KAg3Se2
Energy gap: 1.0 eV

KAg2PS4
Energy gap: 2.92 eV

CsAgSe4
Energy gap: 1.63 eV

Ag2Ta4O11
Energy gap: 3.9 eV

Eu3Ag2Ge2Se8
Energy gap: 2.0 eV

Ag8GeTe6
Energy gap: 0.43 eV

FeAgO2
Energy gap: 1.82 eV

argentic fluoride
Energy gap: 2.2 eV

Ag2ZnSiS4
Energy gap: 3.28 eV

AgHgPS4
Energy gap: 2.63 eV